composition	value (experimental) [relative volume change per unit atomic fraction of Ni]
Cu (Fm-3m): Volume size factor of Ni dissolved in fcc Cu, (1/V)(dV/dx) = (3/a)(da/dx) in the dilute limit, x being the atomic fraction of Ni; negative means the lattice contracts (by 0.0845% in volume per at.% Ni)	-0.0845